lanthanum orthoniobate
Band gap: 4.35 eV

strontium metaniobate (SrNb2O6)
Band gap: 4.18 eV

Al4SiO8
Band gap: 7.7 eV

dysprosium sesquioxide
Band gap: 5.0 eV